Table 4. Forbidden gap of some solids
Material	$E_g$ (eV)
Ag2Ta4O11	3.9
K3Ta3B2O12	4.0
ZnCaOS	3.7
Cs2LiVO4	3.7
La(OH)SO4	5.18
PbO (tetragonal)	1.9